Rb₂LiVO₄'s band gap is 3.8 eV.

Rb₂TiCu₂S₄ is a semiconductor. Its band gap is around 2.19 eV.

The band gap of RbSb (0.88 eV) is narrower than that of RbAu(IO₃)₄ (2.5 eV).

Consider RbTiPO₅, which has a band gap of 3.35 eV.

Rb₂CuCl₂Br₂ is a semiconductor whose band gap is about 1.88 eV.